Experimental results

| composition | value [kbar/K], experimental |
|---|---|
| KCl (Fm-3m): Product of the volume thermal expansion coefficient and the bulk modulus (thermal pressure coefficient, alpha*K) of rock-salt (B1) KCl, from a thermal equation of state fitted to volumes measured at high pressure and temperature below the B1-B2 transition; uncertainty 0.0005 kbar/K. Positive means that pressure rises on heating at fixed volume | 0.0195 |